Band gap
- lanthanum monotelluride: 0 eV
- LaYbS3: 1.6 eV
- AlLa: 0 eV
- La5As2S9Cl3: 2.87 eV
- lanthanum oxide (La2O3): 6.0 eV
- LaOCuSe: 2.8 eV